Sr₂Cu(ClO)₂ is known to have a band gap of around 2.0 eV.

Sr₂ZnCu₂(SeO)₂ is a semiconductor. Its band gap is approximately 2.16 eV.

The valence and conduction bands of Sr₃Ge₂O₄Se₃ are separated by about 2.96 eV.

SrPt₂Sb₂ is a metallic conductor, and has no band gap.